SrAlSiH is known to have a bandgap of 0.63 eV. $E_g$(Sr2Nb2O7) = 3.9 eV.